Values from experiment

composition, source, bulk modulus [GPa]
"Lu2O3 (Ia-3, powder)", lab-measured, 161
"Sm2Sn2O7 (Fd-3m, powder)", lab-measured, 193.8
TiCo (Pm-3m), lab-measured, 154
"MoTe2 (P21/m, 1T' monoclinic)", lab-measured, 24
AlAs (F-43m), lab-measured, 74
"LiF (Fm-3m, 298 K)", lab-measured, 70.4
"Ca2MgSi2O7 (P-421m, powder)", lab-measured, 99
CdS (P63mc), lab-measured, 60.7
YAlO3 (Pnma), lab-measured, 204
"Fe3C (Pnma, powder, orthorhombic cementite, 300 K)", lab-measured, 179.4
"BaSnO3 (Pm-3m, powder, cubic perovskite, 300 K)", lab-measured, 176
LaAl3 (P63/mmc), lab-measured, 63
EuO (Fm-3m), lab-measured, 118
"Rh (Fm-3m, fcc)", lab-measured, 264
"EuVO4 (I41/amd, powder)", lab-measured, 119
CaF2 (Fm-3m), lab-measured, 84